Some typical values of the band gap are 2.23 eV for Cd0.37Zn0.63Se and 2.72 eV for CdSnSBr2.